The band gap of Mg(ScS₂)₂ is 3.0 eV.

The band gap of CeMg is 0 eV, as it is metallic.

Consider MgSiP₂, which has a band gap of around 2.03 eV.

Cu₂MgSn₃S₈ is a semiconductor. Its band gap is around 1.65 eV.

InMg₃ has no band gap: it is a metal.

Mg₂Cu has a band gap of 0 eV. It is a metal.

Another example is Mg₂NiH₄, with a band gap of about 1.68 eV.

YMg₂Cu₉ is a metal, with no band gap.

Cd₃Mg is a metal, with no band gap.

Mg₃N₂ is known to have a band gap of 2.8 eV.